Pt₂Si₂Y
Band gap: 0 eV

BaPtSi₃
Band gap: 0 eV

LaPtBN
Band gap: 0 eV

PtNb
Band gap: 0 eV

GePt
Band gap: 0 eV

GePtYb
Band gap: 0 eV